ZnSnP2 (chalcopyrite)'s bandgap is 1.66 eV. With a bandgap of 0.4 eV, zinc tin antimonide is a narrow-gap material. Ag2HgSnS4 is known to have a bandgap of approximately 1.38 eV. What is the bandgap of Au5Sn? It has none, as it is a metal. Take the bandgap of sodium metastannate (Na2SnO3) to be 4.2 eV. SrNiSn3 is a metal, with no bandgap.